Another example is FeAsSe, with a band gap of 0.6 eV. Sr2FeGe2S6O (E_g = 2.24 eV) is a semiconductor.